formula	highest zone-centre phonon (measured) [cm⁻¹]
CoSb3 (Im-3)	275
CdTe (F-43m)	141
MgWO4 (P2/c)	917
CaV2O6 (C2/m, powder)	958